RbF is an insulator whose band gap is about 10.3 eV. ZnF2 has a 7.0 eV band gap. E_g(LaSeF (P4/nmm)) = 2.2 eV. CaF2's band gap is 12.0 eV.